The valence and conduction bands of GeS0.79Se0.21 are separated by 1.49 eV.

Pd3Bi2Se2 is metallic, so its bandgap is 0 eV.

The conduction band of Pb2Nb2Se4O15 lies 3.15 eV above its valence band.

Consider Cd5Te4Se, which has a bandgap of 1.43 eV.

Consider In2FeS3.6Se0.4, which has a bandgap of 1.33 eV.

RhSe2 has a bandgap of approximately 0.6 eV.

Ga2SeTe2 is a semiconductor. Its bandgap is approximately 1.27 eV.

Going from Bi2TeSe2 to CuBiSeCl2, the bandgap rises from 0.25 eV to 1.33 eV.

Pb3Se2Br2 is a semiconductor whose bandgap is about 1.48 eV.